Reported measurements

composition & method & bulk modulus [GPa] \\
\hline
Pu (P21/m, polycrystal, 18.36 K) & experiment & 72.28 \\